Table 1. Bandgap of some solids
Material	$E_g$ (eV)
praseodymium vanadate (PrVO₄)	3.06
Zr2.86N3.52O0.48	1.75
Zn0.95Mg0.05O	3.26
holmium orthoferrite (HoFeO₃)	2.07